Band gap
- Ag₂BaGeS₄: 2.12 eV
- lithium magnesium germanate (Li₂MgGeO₄): 5.47 eV
- Cu2.06Zn1.02Ge0.57Si0.41Se4: 1.54 eV
- Cu₂SrGeS₄: 2.8 eV
- Ge0.946Sn0.054: 0.61 eV
- germanium diarsenide: 1.06 eV